LaNi4Cu
Gap: 0 eV

LaGaO3
Gap: 4.4 eV

LaNi2P2
Gap: 0 eV

La2Mo3O12
Gap: 3.6 eV

La5Si3
Gap: 0 eV

LaH3
Gap: 1.87 eV

LaIr2Si2
Gap: 0 eV

LaY
Gap: 0 eV

LiLaMgWO6
Gap: 3.7 eV

LaH2
Gap: 0 eV